Another example is C24H66N6O3Bi3I17, with a band gap of 1.59 eV.

PbBi0.4Sb1.6Te4 is a narrow-gap material. Its band gap is 0.16 eV.

Take the band gap of CuBi(WO4)2 to be around 1.8 eV.

Bi2GaNbO7 is a semiconductor whose band gap is around 2.75 eV.

What is the band gap of Ag2BiO3? It is 1.25 eV.

Bi2Rb is a metal ($E_g$ = 0 eV).